The band gap in K2PtI6 amounts to 1.36 eV. NpPt3 is a metal ($E_g$ = 0 eV).